Another example is Ag5P(S2Cl)2, with a band gap of approximately 2.71 eV.

CrAg(PS3)2 is a semiconductor. Its band gap is about 1.32 eV.

Ge30P16Te8 is a semiconductor. Its band gap is 0.62 eV.

The accepted value for the band gap of LiCdP is about 1.3 eV.